Table 2. Forbidden gap of some solids
Material	$E_g$ (eV)
YbAgGe	0
AgCd₂GaSe₄	1.7
KAgPSe₃	2.39
CdAg₂(PS₃)₂	2.49
silver(I) chloride (AgCl)	3.2
Ag₅Pb₂O₆	0